| Material | Band-gap energy (eV) |
|---|---|
| SrCrO4 | 2.44 |
| Ca2Sb2O7 | 4.02 |
| Ta2O5 | 4.0 |
| Cu2O | 2.1 |
| Ba2CdTeO6 | 3.3 |
| B2O3 | 9.0 |